Experimental results

Measurements on PbMoO4 (I41/a, powder, scheelite, 300 K) yield a unit cell of a = 5.427 Å, c = 12.092 Å.

By experiment, one obtains for BaEr2Si3O10 (P21/m) a unit cell of 13.44 Å³ per atom.

By experiment, one obtains for TbTaO4 (C2/c, 300 K) a unit cell of b = 11.019 Å.

By experiment, one obtains for LiCr0.37Mn1.63O4 (Fd-3m) a unit cell of a = 8.207 Å.